The accepted value for the energy gap of CsGeI₃ is about 1.6 eV. CeNiGe₃ is a metal ($E_g$ = 0 eV). SrHgGeSe₄ has a 2.42 eV energy gap. The energy gap of Si0.046Ge0.945Sn0.009 is 0.7 eV. GeTa₃ is a metal ($E_g$ = 0 eV). CaGe₃ is a metallic conductor, and has no energy gap. The accepted value for the energy gap of Cs₂CdGe₃S₈ is around 3.38 eV. Cs₂ZnGe₃S₈ is characterized by an energy gap of around 3.32 eV. The valence and conduction bands of Hg₂GeTe₄ are separated by approximately 0.4 eV. MnFeCoGe is metallic, so its energy gap is 0 eV.